Researchers measured CoH4C2O6 (C2/c, 298 K) and found that its unit cell is 9.56 Å³ per atom.

When Pb2SO5 (C2/m) is measured, the unit cell is a = 13.746 Å, b = 5.696 Å, c = 7.066 Å.